AgGaO₂ (β) possesses a band gap of approximately 2.18 eV.

Li0.5Ag0.5GaSe2 is known to have a band gap of approximately 2.2 eV.

AgAlGeSe₄ (E_g = 2.02 eV) is a semiconductor.

AgInO₂ is a semiconductor. Its band gap is 1.92 eV.